Bi2Pd(SeO3)4 has a wider gap (2.06 eV) than silver bismuthate (AgBiO3) (0.87 eV).